The band gap is 2.49 eV for Cs3Bi1.34Sb0.66Br9 and 2.41 eV for CsPbBr2.4Cl0.6.